| Material | Eg (eV) |
|---|---|
| Ba2La2Zn(WO6)2 | 3.75 |
| ZnCu1.6Ag0.4SnSe4 | 0.95 |
| zinc disulfide (ZnS2) | 2.7 |
| Eu2ZnGe2S6O | 2.35 |
| Zn4B6O12Se | 4.42 |
| ZnHg3S2Cl4 | 2.65 |